Measured properties

composition, source, unit cell
Sr2MnClO3 (P4/nmm), lab-measured, "a = 3.84 Å, c = 14.77 Å, 15.6 Å³ per atom"
Sc0.5Hf0.5Al3 (Pm-3m), lab-measured, a = 4.09 Å
"CeN (Fm-3m, powder)", lab-measured, a = 5.02 Å
Tl5Te3 (I4/mcm), lab-measured, "a = 8.93 Å, c = 12.62 Å, 31.4 Å³ per atom"
Fe2MoP12 (Pbcn), lab-measured, "a = 13.72 Å, b = 5.67 Å, c = 11.09 Å, 14.4 Å³ per atom"
"ZnCr2Se4 (Fd-3m, cubic spinel, 300 K)", lab-measured, a = 10.51 Å
"Pr8CoGa3 (P63mc, polycrystal, 295 K)", lab-measured, "a = 10.46 Å, c = 6.9 Å"
"H6C6BrNO (P21, 293 K)", lab-measured, 11.1 Å³ per atom